SnS0.1Se0.9
Bandgap: 0.86 eV

CuIn₃Se₅
Bandgap: 1.21 eV

Li₅GaSe₄
Bandgap: 3.2 eV

NbAgSe₂O₇
Bandgap: 3.12 eV

copper germanium selenide
Bandgap: 0.78 eV

Nb₃Se₅Cl₇
Bandgap: 1.49 eV